The conduction band of Ba₅Nb₄O₁₅ lies about 3.8 eV above its valence band.

E_g(BaHfN₂) = 2.17 eV.

With a band gap of 1.88 eV, BaHf0.331Zr0.669S3 is a semiconductor.

BaBiTe₃ (E_g = 0.26 eV) is a narrow-gap material.

BaLa₂ZnO₅ exhibits a band gap of about 4.7 eV.

Ba₄Ga₄SnSe₁₂ is a semiconductor. Its band gap is around 2.16 eV.